| Material | Band-gap energy (eV) |
|---|---|
| Mg | 0 |
| MgSnN₂ | 2.3 |
| Mg₂Ge | 0.54 |
| Mg(ScSe₂)₂ | 2.3 |
| Mg₃(VO₄)₂ | 3.85 |
| MgBr₂ | 8.2 |
| MgDy₂S₄ | 2.38 |
| TlMg | 0 |
| MgAlB₄ | 0 |
| Sr₂MgWO₆ | 3.6 |